Measured properties

According to lab measurements, TlBiS2 (R-3m) has a melting point of 1013 K.

According to lab measurements, AlPt (P213) has a melting point of 1827 K.

According to lab measurements, CuAlCl4 (P-42c) has a melting point of 509 K.

According to lab measurements, AgBi(PSe3)2 (R-3, polycrystal) has a melting point of 833 K.